The bandgap of SnI2 is 2.4 eV.

Take the bandgap of ZnCu1.6Ag0.4SnSe4 to be 0.95 eV.

AgAlSnSe4 is a semiconductor. Its bandgap is 1.85 eV.

The conduction band of Ga2Sn2S5 lies approximately 2.14 eV above its valence band.

The valence and conduction bands of CdTl2SnSe4 are separated by approximately 1.39 eV.

SnO is known to have a bandgap of around 0.7 eV.